What is the band gap of potassium tetratitanate (K2Ti4O9)? It is around 3.54 eV. The conduction band of K2SrTa2O7 lies about 3.8 eV above its valence band. K2Sn2S8 is a semiconductor whose band gap is 2.16 eV. How wide is the band gap in K2Zn3S4? It's 3.7 eV. For KTaO3 (perovskite), the band gap is approximately 3.57 eV. Take the band gap of KGaSnS4 to be about 2.1 eV.